Table 3. Bandgap of some solids
Material	$E_g$ (eV)
trilithium nitride	2.2
thorium nitride fluoride	3.0
Zn0.51Ga0.49N0.49O0.51	2.65
Ba3Si6O12N2	5.25